{"formula": "Cd2As3I (C2/c)", "source": "experimental", "unit cell": "a = 8.436 Å, b = 9.594 Å, c = 7.952 Å"}